| Crystal | Bandgap (eV) |
|---|---|
| SiH0.8O0.1Cl0.1 | 2.53 |
| Mg2Ge0.6Si0.4 | 0.75 |
| CeCo₉Si₄ | 0 |
| BaSiN₂ | 4.1 |
| LiSi₂N₃ | 6.4 |
| Be₃Al₂Si₆O₁₈ | 8.9 |
| Ce₆Si₄S₁₇ | 2.56 |
| LaPd₂Si₂ | 0 |
| Cu₂SrSiS₄ | 3.04 |
| CrSiTe₃ | 0.4 |